Laboratory data

- HfO2 (Pbca, at room temperature, by x-ray diffraction under pressure): bulk modulus (measured) 220 GPa
- Co3V2O8 (Cmce, powder): bulk modulus (measured) 127 GPa
- ZrSiO4 (I41/amd): bulk modulus (measured) 224 GPa
- B13C2 (R-3m, trigonal boron carbide, ordered, 293 K): bulk modulus (measured) 222 GPa
- MoB2 (R-3m, powder): bulk modulus (measured) 299 GPa
- Ta0.5W0.5B (Cmcm): bulk modulus (measured) 337 GPa
- V3Ge (Pm-3n, 4.2 K): bulk modulus (measured) 173 GPa
- HfB2 (P6/mmm, powder): bulk modulus (measured) 282 GPa
- AsS (C2/c): bulk modulus (measured) 11 GPa
- BiTeBr (P3m1, powder, ordered layered BiTeI-type, P3m1, 300 K): bulk modulus (measured) 22 GPa
- ZnO (P63mc, powder, wurtzite (B4), 300 K): bulk modulus (measured) 136 GPa
- CuZn (Pm-3m): bulk modulus (measured) 116 GPa
- LaTe (Fm-3m): bulk modulus (measured) 61 GPa
- Al2SiO5 (P-1): bulk modulus (measured) 193 GPa
- SnSb2Te4 (R-3m, powder, 300 K): bulk modulus (measured) 32 GPa
- La3Te4 (I-43d): bulk modulus (measured) 50 GPa
- ZnWO4 (P2/c): bulk modulus (measured) 153 GPa
- MnAlCu2 (Fm-3m, 300 K): bulk modulus (measured) 110 GPa
- Mg0.75Fe0.25O (Fm-3m, 300 K): bulk modulus (measured) 160 GPa
- KNiF3 (Pm-3m): bulk modulus (measured) 85 GPa
- MoN0.86 (Fm-3m, powder, cubic gamma, rock salt with N vacancies): bulk modulus (measured) 302 GPa
- Ta (Im-3m): bulk modulus (measured) 192 GPa
- TiO2 (I41/amd, powder): bulk modulus (measured) 178 GPa
- CaIrO3 (Pnma): bulk modulus (measured) 198 GPa